Rb2CdP2Se6
Bandgap: 2.58 eV

Cs2HgSn3Se8
Bandgap: 1.96 eV

Gd1.05Sc0.95Se3
Bandgap: 1.2 eV

Ba3Sn0.87Bi2.13Se8
Bandgap: 0.79 eV

Sr2ZnCu2(SeO)2
Bandgap: 2.16 eV

SnS0.8Se1.2
Bandgap: 1.53 eV